Table 7. Gap of some solids
Material	Eg (eV)
RbOs2O6	0
PbTa4O11	3.8
Pb2WO5 (C2/m)	3.9
Li2RuO3	0.11
Pr2TeO2	2.6
RbWTaO6	3.8